In the laboratory, Li2Pt3B (P4332, from the heat capacity) shows a Sommerfeld coefficient of 9.6 mJ/(mol K²).

In the laboratory, CeMo2Si2C (P4/mmm, below 12 K, by heat capacity, on a polycrystal) shows a Sommerfeld coefficient of 23.4 mJ/(mol K²).